Some typical values of the energy gap are 2.62 eV for Na6Cd7S10 and 2.21 eV for Ba2Cd2Cu2S5.